Experiments find that BaSO4 (Pnma, 293 K) has a unit cell of a = 8.881 Å, b = 5.454 Å, c = 7.157 Å, 14.44 Å³ per atom.
Experiments find that NaMgF3 (Pnma, 125 K) has a unit cell of a = 5.481 Å, b = 7.641 Å, c = 5.335 Å, 11.17 Å³ per atom.
Experiments find that YAlO3 (Pnma, powder) has a unit cell of a = 5.32 Å.
Experiments find that YbBr2 (Pbca, powder) has a unit cell of b = 13.786 Å.
Experiment gives Mn3Ta2O8 (I41/a, powder, tetragonal anion-deficient fluorite-related, 300 K) a unit cell of a = 11.273 Å.
Experiment gives U2Pd2Sn (P4/mbm) a unit cell of c = 3.785 Å.
Experiment gives NdNiSn (Pnma, powder) a unit cell of a = 7.395 Å, b = 4.541 Å, c = 7.69 Å.
Experiments find that Li0.78Co1.44Mn0.78O4 (Fd-3m) has a unit cell of a = 8.066 Å.